| Crystal | $E_g$ (eV) |
|---|---|
| Rb4GeP4Se12 | 2.0 |
| Rb7NbAs4 | 1.8 |
| RbCuZrS3 | 1.44 |
| Rb2Au2I6 | 1.11 |